The energy gap is 3.88 eV for RbLaTa2O7, 0 eV for LaRu2P2, 4.5 eV for LaN5Si3, 3.12 eV for Sr0.97La0.03TiO3, 0.05 eV for LaPdBi, 0 eV for LaGa2, 0 eV for LaPd2B2C, 2.28 eV for LaS0.254Se0.746F, 4.7 eV for BaLa2ZnO5 and 2.53 eV for LaS0.813Se0.187F.